Ag₂GeS₃
Bandgap: 1.98 eV

AgH₃C₄IN
Bandgap: 2.92 eV

AgCdAsS₃
Bandgap: 2.2 eV

AgMg
Bandgap: 0 eV